UPt2
Bandgap: 0 eV

U3Ni3Sn4
Bandgap: 0 eV

URhGe
Bandgap: 0 eV

Ru2UZn20
Bandgap: 0 eV

UIr3B2
Bandgap: 0 eV

Pt2SnU2
Bandgap: 0 eV